Some typical values of the bandgap are 3.6 eV for Sr2CaWO6 and 3.93 eV for ScCuCa0.05O2.